V3Re7 is a metal (E_g = 0 eV).

Re is a metal (E_g = 0 eV).

Re7B3 is a metal (E_g = 0 eV).

ReSi1.75 (E_g = 0.15 eV) is a narrow-gap material.

V3Re has no energy gap: it is a metal.

What is the energy gap of Re2Zr? It has none, as it is a metal.

TaReSi is a metal (E_g = 0 eV).

RbVO3 is a wide-gap material whose energy gap is 3.1 eV.

The accepted value for the energy gap of Rb2Hg3Sn2S8 is around 2.4 eV.

Rb2Sn2S8 possesses an energy gap of approximately 2.16 eV.